| formula | value [GPa per GPa], measured |
|---|---|
| BaSnO3 (Pm-3m, powder): Pressure derivative of the bulk modulus, dB/dP, of cubic BaSnO3 at room temperature (positive: it stiffens on compression), from a third-order Birch-Murnaghan fit up to about 49 GPa with B0 = 176 GPa | 5.4 |